What is the band gap of LuMo6S8? It has none, as it is a metal.

For LuB12, the band gap is zero.